La₄Ti₃O₁₂ possesses a band gap of 3.9 eV.

Pb₂TiOF(SeO₃)₂Cl is characterized by a band gap of around 3.34 eV.

How wide is the band gap in magnesium dititanate (MgTi₂O₅)? It's about 3.6 eV.

CeTiGe is metallic, so its band gap is 0 eV.